The bandgap in Sr0.98Ba0.02SnO3 amounts to approximately 3.97 eV.

CsSnCl0.3Br2.7 is known to have a bandgap of approximately 1.87 eV.

Pb2.2Sn0.8O4 is a semiconductor with a bandgap of 2.5 eV.

BaHgSnSe4 (E_g = 1.98 eV) is a semiconductor.